It takes approximately 3.0 eV to lift an electron across the energy gap of K₄GeP₄S₁₂.

K₇TaAs₄ exhibits an energy gap of 1.8 eV.

KBe₂BO₃F₂ ($E_g$ = 8.43 eV) is an insulator.

$E_g$(potassium tetratitanate (K₂Ti₄O₉)) = 3.54 eV.